The accepted value for the band gap of MnPSe3 is 2.27 eV. PdPS is known to have a band gap of 1.4 eV.